The band gap is 3.39 eV for MoH2Te2O8, 3.94 eV for Ca3Ti2O7, 2.9 eV for VAl(TeO4)2, 3.66 eV for Lu0.5Yb0.5VO4, 3.1 eV for NaVO3, 2.17 eV for Li2MnO3, 3.15 eV for Sr2GeGa2S6O, 4.3 eV for KGd(WO4)2, 3.67 eV for La4Ge3S6O6 and 3.0 eV for TiO2 (rutile).